The valence and conduction bands of lead magnesium niobate (Pb3MgNb2O9) are separated by 3.41 eV. Strontium niobium oxynitride is a semiconductor with an energy gap of 1.8 eV. What is the energy gap of Nb5Ge3? It has none, as it is a metal. For potassium triniobate (KNb3O8), E_g = 3.7 eV. The energy gap of CuNbN2 is 1.3 eV. For AlNb2, the energy gap is zero. Strontium iron niobate is a semiconductor whose energy gap is about 2.06 eV. Nb3In is a metallic conductor, and has no energy gap. How wide is the energy gap in KTa0.5Nb0.5O3? It's about 3.6 eV. OsNb3 is a metallic conductor, and has no energy gap.